Experiment gives Zn2AgAu (Fm-3m) a unit cell of a = 6.3 Å, 15.6 Å³ per atom. Experiments find that SbAsPbS4 (P21/c) has a unit cell of 23.9 Å³ per atom. Experiment gives Fe0.24Ti2S4 (C2/m) a unit cell of a = 12.9 Å, b = 3.43 Å, c = 5.95 Å. Experiment gives EuZnAsF (P4/nmm, powder) a unit cell of a = 4.1 Å, c = 9.08 Å. Experiment gives C3H7O3N2 (P21/c, 100 K) a unit cell of 9.2 Å³ per atom. Experiment gives Ca2Al2FeSi3O12(OH) (P21/m, powder, monoclinic epidote (P21/m), 300 K) a unit cell of a = 8.89 Å, b = 5.64 Å, c = 10.16 Å. Experiments find that MgSb2O6 (P-31m, powder) has a unit cell of a = 5.12 Å, c = 4.54 Å. Experiments find that Na2CaSiO4 (P213) has a unit cell of a = 7.48 Å, 13.1 Å³ per atom.